What is the bandgap of Ge13Lu3Ru4? It has none, as it is a metal.

YB2Ru3 is metallic, so its bandgap is 0 eV.

Consider RuGa2, which has a bandgap of 0.42 eV.

PRuTi is metallic, so its bandgap is 0 eV.

Take the bandgap of RuPAs to be around 0.8 eV.

Rhodium diarsenide possesses a bandgap of about 1.15 eV.

Take the bandgap of CuRhO2 to be approximately 1.9 eV.

Rh2Ga9 has no bandgap: it is a metal.

Rh3Si5Y2 has a bandgap of 0 eV. It is a metal.

RhY3 has no bandgap: it is a metal.